{"formula": "H2C2N (Pna21, 220 K)", "source": "measured", "unit cell": "a = 11.66 Å, b = 9.48 Å, c = 3.77 Å, 10.4 Å³ per atom"}
{"formula": "KYbH8C4O12 (I41/a, 293 K)", "source": "measured", "unit cell": "a = 11.35 Å, c = 8.91 Å, 11.0 Å³ per atom"}
{"formula": "TlGaSe2 (Cc)", "source": "measured", "unit cell": "27.9 Å³ per atom"}
{"formula": "TbPtIn (P-62m, powder)", "source": "measured", "unit cell": "a = 7.56 Å, c = 3.87 Å"}
{"formula": "Ba2CrNbO6 (P63/mmc, 8-layer polytype, powder)", "source": "measured", "unit cell": "a = 5.74 Å, c = 18.77 Å"}
{"formula": "NdP (Fm-3m)", "source": "measured", "unit cell": "a = 5.68 Å, 22.9 Å³ per atom"}
{"formula": "Sm3S4 (I-43d)", "source": "measured", "unit cell": "a = 8.56 Å, 22.4 Å³ per atom"}
{"formula": "Y2CuTe2(SO7)2 (P-1, 298 K)", "source": "measured", "unit cell": "a = 5.16 Å, b = 7.82 Å, c = 8.1 Å"}
{"formula": "Th2In (I4/mcm)", "source": "measured", "unit cell": "a = 7.79 Å, c = 6.11 Å"}
{"formula": "Li0.12Co0.88O (Fm-3m, disordered rock-salt, 300 K)", "source": "measured", "unit cell": "a = 4.22 Å"}
{"formula": "CaTiO3 (P21/m)", "source": "measured", "unit cell": "11.0 Å³ per atom"}
{"formula": "YbPd2Si2 (I4/mmm, ceramic, tetragonal ThCr2Si2-type)", "source": "measured", "unit cell": "a = 4.09 Å, c = 9.87 Å"}